Table 9. Energy gap of some solids
Material	$E_g$ (eV)
Na3Sn2ClF6	3.88
MgSnN2	2.3